Values from experiment

| composition | value [x in ZrN1-xOx], experimental |
|---|---|
| ZrN (Fm-3m, 2273 K): Solubility limit of oxygen on the nitrogen site of rock-salt ZrN at 2000 C: the largest x in single-phase ZrN1-xOx, taking both sublattices as full (a phase boundary, not an energy) | 0.55 |